| composition | unit cell, experimental |
|---|---|
| TiZn3H6C6N9F7 (Cm, 296 K) | 13.39 Å³ per atom |
| HoInCu2 (Fm-3m) | a = 6.576 Å, 17.77 Å³ per atom |
| Al5CoCuFeMnNi (Pm-3m) | a = 2.917 Å |
| C10H8I3N2Sb (P-1, 100 K) | 15.10 Å³ per atom |
| ZrCuH8C2NCl6 (P21/c, 293 K) | 15.15 Å³ per atom |
| Nd3NbO7 (Cmcm) | a = 10.905 Å, b = 7.517 Å, c = 7.624 Å, 14.20 Å³ per atom |
| NdB5IO11 (P21/c, 100 K) | 14.74 Å³ per atom |
| KrF2 (I4/mmm, 148 K) | a = 4.179 Å, c = 6.489 Å |
| FeNiN (P4/mmm, powder) | c = 3.71 Å |
| SrBiS2F (P4/nmm, 300 K) | a = 4.079 Å, c = 13.814 Å, 22.98 Å³ per atom |
| C21H18O7 (P1, 293 K) | 10.02 Å³ per atom |
| ErMg2 (P63/mmc) | a = 6 Å, c = 9.7 Å, 25.20 Å³ per atom |